NaHfCuS3
Band gap: 1.5 eV

AgAsS2
Band gap: 2.08 eV

lithium indium disulfide
Band gap: 3.57 eV

calcium gallium sulfide
Band gap: 4.2 eV

aluminum sulfide
Band gap: 4.1 eV

GeSnS3
Band gap: 2.23 eV

KAg2PS4
Band gap: 2.92 eV

AgZnPS4
Band gap: 2.76 eV

CuGa3S5
Band gap: 2.4 eV

RbCu2VS4
Band gap: 1.45 eV